Sr2TiO3F2
Band-gap energy: 3.36 eV

ZrTiO4
Band-gap energy: 3.65 eV

PbTa4O11
Band-gap energy: 3.8 eV

KV3O8
Band-gap energy: 1.91 eV

LiCoPO4
Band-gap energy: 4.6 eV

CrOCl
Band-gap energy: 2.8 eV

SrIrO3
Band-gap energy: 0 eV

YTaO4
Band-gap energy: 5.1 eV

Nb2SnO6
Band-gap energy: 2.3 eV

NdCoAsO
Band-gap energy: 0 eV